Table 8. Band gap of some solids
Material	$E_g$ (eV)
Pb₂Ge(SeO₃)₄	4.1
YGeAu	0